Bandgap
- K₂Pb₃C₃O₉F₂: 4.32 eV
- GaF₃: 9.8 eV
- Ba₂InO₃F: 4.28 eV
- NbO₂F: 3.2 eV